Experimental results

## AlGaAs2 (F-43m): Approximate thermal depth of the Sn deep donor (DX) level below the conduction band, as the Hall activation energy in Sn-doped Ga1-xAlxAs; a typical value for the alloy above x = 0.22, rising slowly with Al fraction, not specific to x = 0.5
Measured results
value: 0.1 eV

## AlCuTe2 (I-42d, 80 K): Band-gap bowing parameter of CuAl(x)In(1-x)Te2 at 80 K: the x² coefficient in Eg = 1.00 + 0.74x + 0.44x² eV, which describes gaps measured from x = 0 to 1 (x is the Al fraction). Replacing Al by In lowers the gap; positive bowing means the gap lies below the straight line between CuAlTe2 and CuInTe2
Measured results
value: 0.44 eV

## Co (P63/mmc, surface, (0001) face, hcp, 300 K): work function increase upon CO adsorption relative to clean surface
Measured results
value: 0.75 eV

## AlCuS2 (I-42d, nanostructure): Bowing coefficient b of the measured band gap of CuAl(1-x)Fe(x)S2 nanocrystals over x = 0 to 1, as the gap falls from 3.48 eV (CuAlS2) to 0.53 eV (CuFeS2); in the usual convention a positive b puts the gap b*x*(1-x) below the straight line between the ends
Measured results
value: 1.59 eV